| Material | Band gap (eV) |
|---|---|
| CuCl | 3.4 |
| CsSnCl1.5Br1.5 | 2.26 |